Laboratory data

[lab-measured] LiTa3O8 (C2/c): unit cell = a = 9.413 Å, b = 11.522 Å, c = 5.05 Å
[lab-measured] Rb2Li5B7O14 (Ama2, 296 K): unit cell = a = 20.376 Å, b = 13.511 Å, c = 4.39 Å, 10.79 Å³ per atom